ZnCdSe2 is a semiconductor. Its energy gap is 2.1 eV.

Consider CdGa2S2Se2, which has an energy gap of 2.67 eV.

How wide is the energy gap in CdSe0.4Te0.6? It's 1.4 eV.

What is the energy gap of CdDy2S4? It is 2.5 eV.

Ca5MnPb3 is a metallic conductor, and has no energy gap.

Ca2Sb2O2S3 is known to have an energy gap of approximately 2.36 eV.

What is the energy gap of ScCuCa0.01O2? It is approximately 3.91 eV.

CaNi3 has no energy gap: it is a metal.

What is the energy gap of CaRh2? It has none, as it is a metal.

The valence and conduction bands of Ca5(PO4)2(SiO4) are separated by 5.16 eV.